The band gap of BaFMgBi (0.9 eV) is narrower than that of Ba2CoO2Ag2Se2 (1.49 eV).

It takes 3.27 eV to lift an electron across the band gap of Na2BaSnS4.

With a band gap of 2.4 eV, BaSnS2 is a semiconductor.

The band gap in Ba3Sc0.5In1.5O5Cu2S2 amounts to around 2.09 eV.

Ag2BaSnSe4 has a band gap of 1.42 eV.

Ba2SrSc2Cu2S2O5 has a band gap of 3.12 eV.

BaMn2As2 exhibits a band gap of 0.86 eV.

The accepted value for the band gap of Ba2Ca(BO2)6 is 6.97 eV.

It takes around 0.23 eV to lift an electron across the band gap of BaZn2As2.